Experimental results

- Mg2C3 (Pnnm, powder): unit cell (experimental) a = 5.28 Å